formula & method & saturation moment per atom [μB] \\
\hline
CoFeMnGe (F-43m, quaternary Heusler, Y type) & experiment & 0.95 \\
Co2TiSn (Fm-3m, L2_1 Heusler, 5 K) & experiment & 0.4925 \\